Table 6. Gap of some solids
Material	Eg (eV)
calcium monotelluride (CaTe)	4.1
TeY	0
CsZnDyTe₃	2.12
K₆CdTe₄	2.51
manganese(II) telluride	1.3
Sc₆NiTe₂	0